For Mg3As2, the gap is 2.6 eV. SrPtAs has no gap: it is a metal. How wide is the gap in As0.19P0.81? It's about 0.2 eV. The gap of GeAs2 (1.06 eV) is narrower than that of Pb14As6S23 (1.38 eV). Zn3As2 has a 0.93 eV gap.